Some typical values of the energy gap are 0 eV for V6C5, 8.0 eV for C6H6, 2.61 eV for C10H4N4S4 and 0 eV for YC2.